Measured properties

According to lab measurements, FeRh (Pm-3m, CsCl structure, for Fe) has an ordered moment of 3 μB. In the laboratory, Co2Mn0.4Ti0.6Ge (Fm-3m, for Mn, 110 K) shows an ordered moment of 3.21 μB. In the laboratory, NiBr2 (R-3m, for Ni) shows an ordered moment of 2 μB. In the laboratory, Mn2O3 (Pbca, powder, for Mn, 2 K) shows an ordered moment of 4.2 μB. According to lab measurements, La(MnGe)2 (I4/mmm, roughly, the total of in-plane spiral and ferromagnetic components, at 28 K, by neutron diffraction, on a powder, for Mn) has an ordered moment of 3.13 μB. In the laboratory, CsMnI3 (P63/mmc, at a low temperature, by neutron scattering, for Mn) shows an ordered moment of 3.7 μB. According to lab measurements, BaFe2Se3 (Pnma, powder, orthorhombic Pnma, for Fe) has an ordered moment of 2.8 μB. According to lab measurements, EuMn2P2 (P-3m1, for Eu) has an ordered moment of 7 μB. In the laboratory, PrPd2Ge2 (I4/mmm, powder, ThCr2Si2-type tetragonal, for Pr, 2 K) shows an ordered moment of 2 μB. According to lab measurements, NpB2C (R-3m, for Np, 4 K) has an ordered moment of 1.05 μB. In the laboratory, TbTiSi (P4/nmm, powder, for Tb, 2 K) shows an ordered moment of 8.5 μB. In the laboratory, CuMnSb (F-43m, cubic half-Heusler, for Mn) shows an ordered moment of 3.95 μB. According to lab measurements, LaTiO3 (Pnma, orthorhombically distorted perovskite, for Ti) has an ordered moment of 0.46 μB. In the laboratory, DyAsRuO (Pmmn, give or take 0.1, at 1.5 K, by neutron diffraction, on a polycrystal, for Dy) shows an ordered moment of 7.6 μB. In the laboratory, NpAl2 (Fd-3m, polycrystal, for Np) shows an ordered moment of 1.51 μB. In the laboratory, Ni3TeO6 (R3, powder, for Ni) shows an ordered moment of 2.03 μB. In the laboratory, ErMnGe (Pnma, for Er, 2 K) shows an ordered moment of 7.51 μB. In the laboratory, Cu3Mo2O9 (P21/m, powder, monoclinic P2_1/m, for Cu, 1.6 K) shows an ordered moment of 0.74 μB. In the laboratory, MnNiGe (Pnma, for Mn) shows an ordered moment of 2.75 μB. In the laboratory, SrFeO3 (Pm-3m, at 2 K, by neutron diffraction, on a single crystal, for Fe) shows an ordered moment of 2.96 μB. In the laboratory, Cr2Ge2Te6 (R-3, layered van der Waals crystal, ferromagnetic, for Cr, 10 K) shows an ordered moment of 3 μB. In the laboratory, FeAs (Pnma, powder, orthorhombic MnP-type, for Fe, 12 K) shows an ordered moment of 0.5 μB. In the laboratory, Co1.02Ta3S6 (P6322, for Co) shows an ordered moment of 1.79 μB. In the laboratory, Sr2IrO4 (I41/acd, tetragonal layered perovskite, for Ir) shows an ordered moment of 0.36 μB.